Li2La2Ti3O10
Gap: 3.64 eV

lithium bromide (LiBr)
Gap: 7.6 eV

lithium aluminum diselenide
Gap: 3.6 eV

Cu3LiSn2O6
Gap: 2.2 eV

Li3SrMnN3
Gap: 1.11 eV

LiBi4Nb3O14
Gap: 3.0 eV

Li2MnSn3S8
Gap: 1.28 eV

LiCu3TiTe4
Gap: 1.34 eV

SrLiAl3N4
Gap: 4.7 eV

lithium orthothiostannate
Gap: 3.54 eV